Band gap
- RbTaN₂: 2.5 eV
- SnTa₃: 0 eV
- yttrium orthotantalate: 5.1 eV
- Ta₃Pb: 0 eV
- Li₂SrTa₂O₇: 3.9 eV
- strontium pyrotantalate (Sr₂Ta₂O₇): 4.6 eV